Sr2YNbO6 exhibits a forbidden gap of 3.9 eV. YCo3B2 is a metal (E_g = 0 eV). Bi1.5Sb0.5YO4Cl possesses a forbidden gap of 2.1 eV. For CoGeY, the forbidden gap is zero. YRh3B has a forbidden gap of 0 eV. It is a metal. Rh3Y7 is metallic, so its forbidden gap is 0 eV.